The band gap is 2.6 eV for MnZn(GeN2)2, 9.0 eV for MnF2, 1.7 eV for ZnMn2O4, 0 eV for Co2MnSi, 1.6 eV for Tl2Mn2O7, 1.59 eV for Cu2MnSnS4, 0 eV for Mn2CoGa, 3.44 eV for CaMnGe2O6, 0 eV for MnTa3S6 and 2.32 eV for Zn0.88Mn0.12Te.